Reported measurements

Measurements on TlAs5S8 (P21/c) yield a unit cell of 24.14 Å³ per atom.

Measurements on AlV1.92Mn0.08C (P63/mmc) yield a unit cell of a = 2.911 Å, c = 13.124 Å.

By experiment, one obtains for Sb2IrC3O3F13 (P-1, 103 K) a unit cell of 15.82 Å³ per atom.

Measurements on KFe2S3 (Cmcm) yield a unit cell of a = 9.049 Å, b = 11.019 Å, c = 5.431 Å, 22.56 Å³ per atom.

By experiment, one obtains for CeNi8CuGe4 (I4/mcm, tetragonal, CeNi9Ge4 type with Ni/Cu disorder) a unit cell of a = 7.982 Å, c = 11.844 Å.

By experiment, one obtains for H5C3SN2O4 (P-1, 223 K) a unit cell of 10.09 Å³ per atom.

By experiment, one obtains for CsDyZnTe3 (Cmcm, 153 K) a unit cell of a = 4.384 Å, b = 16.709 Å, c = 11.619 Å, 35.46 Å³ per atom.

Measurements on NiH12N2O12 (P-1, 295 K) yield a unit cell of 8.88 Å³ per atom.